Pb0.975Na0.025Se0.5S0.25Te0.25
Band gap: 0.28 eV

Pb₅S₂I₆
Band gap: 1.8 eV

Ca₃PbN
Band gap: 0 eV

PbGd₂Te₄
Band gap: 0.46 eV

PbBi₄Te₇
Band gap: 0.2 eV

Pb₃O₄
Band gap: 2.14 eV

Zr₃Pb
Band gap: 0 eV

PbO (tetragonal)
Band gap: 1.9 eV

Sb₂PbO₆
Band gap: 3.54 eV

Ca₂PbO₄
Band gap: 2.94 eV